Some typical values of the gap are 0 eV for SrC6, 4.4 eV for Hg(CNO)2, 2.73 eV for C22H22N2O2S2 and 0 eV for ThC.